KTiAsO₅
Band gap: 3.29 eV

magnesium niobate
Band gap: 4.2 eV